Experimental results

Task: give the experimental result for CaSi2 (R-3m, film, rhombohedral hR6, 300 K).
Answer: highest zone-centre phonon 413 cm⁻¹

Task: give the experimental result for Te (P3221).
Answer: highest zone-centre phonon 141 cm⁻¹

Task: give the experimental result for BeSe (F-43m, film).
Answer: highest zone-centre phonon 501 cm⁻¹

Task: give the experimental result for CsF (Fm-3m, film).
Answer: highest zone-centre phonon 127 cm⁻¹

Task: give the experimental result for YbC6 (P63/mmc, stage-1 graphite intercalation compound, 300 K).
Answer: highest zone-centre phonon 1520 cm⁻¹

Q: What highest zone-centre phonon has been measured for CdFe2O4 (Fd-3m, powder)?
A: 644 cm⁻¹.

Task: give the experimental result for CaC2 (I4/mmm).
Answer: highest zone-centre phonon 1860 cm⁻¹

Q: What highest zone-centre phonon has been measured for I2O4 (P21/c)?
A: 830 cm⁻¹.

Q: What highest zone-centre phonon has been measured for Zn2AsHO5 (Pnnm, powder)?
A: 3540 cm⁻¹.

Q: What highest zone-centre phonon has been measured for ZnPS3 (C2/m, monoclinic layered, 10 K)?
A: 580 cm⁻¹.

Q: What highest zone-centre phonon has been measured for C (P63/mmc, monolayer, monolayer graphene)?
A: 1580 cm⁻¹.